Some typical values of the band gap are 1.48 eV for CrBr₃ and 3.1 eV for NdCrO₃.